Table 5. Bandgap of some solids
Material	E_g (eV)
lanthanum sesquicarbide (La₂C₃)	0
La₃Ru₈B₆	0
dilanthanum tritelluride	1.4
Ba₃LaNb₃O₁₂	4.07
LaCu₂Si₂	0
lanthanum(III) hydride (LaH₃)	1.87